Cs2HgSe2(H2O)2 exhibits a band gap of about 2.4 eV.

InSb2Se4Br has a band gap of 1.35 eV.

The conduction band of Zn0.59Be0.41Se lies 3.64 eV above its valence band.

The band gap of Tl4PbSe3 (0.34 eV) is narrower than that of Sn2SbS1.8Se0.2I3 (1.6 eV).

K2Ag2SnSe4 is characterized by a band gap of about 1.8 eV.